| Compound | Energy gap (eV) |
|---|---|
| chromium disilicide | 0.35 |
| Na2Cr3As3 | 0 |
| La2CrO6 | 2.39 |
| dichromium boride | 0 |
| copper(I) chromite | 3.2 |
| chromic anhydride (CrO3) | 2.0 |
| chromium germanium carbide (Cr2GeC) | 0 |
| Cr3Rh | 0 |
| silver(I) chromate | 1.8 |
| PdCrO2 | 0 |